The valence and conduction bands of LiF are separated by 13.7 eV. Li₂In₂GeS₆ is a wide-gap material with a band gap of 3.45 eV. It takes 0.4 eV to lift an electron across the band gap of LiNiO₂. The band gap of CaLiAu is 0 eV, as it is metallic.